Values from experiment

By experiment, one obtains for YNi2B2C (I4/mmm, by reflectance and electron energy loss) a plasma energy of 4.2 eV.
Measurements on Fe (Im-3m, by Drude fit to optical constants) yield a plasma energy of 4.1 eV.
Measurements on PtSe2 (P-3m1, in the basal plane, 10 K) yield a plasma energy of 1.1 eV.
Measurements on Pt (Fm-3m) yield a plasma energy of 5.2 eV.
By experiment, one obtains for ZrN (Fm-3m, film, 295 K) a plasma energy of 7.7 eV.
By experiment, one obtains for PbAu2 (Fd-3m) a plasma energy of 3.9 eV.
Measurements on LaFeAsO (P4/nmm, in the basal plane, at 300 K, from a fit to optical conductivity, on a single crystal) yield a plasma energy of 1.3 eV.
By experiment, one obtains for CoSi2 (Fm-3m, film) a plasma energy of 5.8 eV.
Measurements on NaFeAs (P4/nmm, in the basal plane, 295 K) yield a plasma energy of 1.3 eV.
By experiment, one obtains for TaNiTe5 (Cmcm, along a) a plasma energy of 4 eV.